Cu2BaSnSe4's band gap is about 1.72 eV. PbSeO3 is characterized by a band gap of 3.17 eV. Going from GeSe to GaSe0.7Te0.3, the band gap rises from 1.16 eV to 1.79 eV.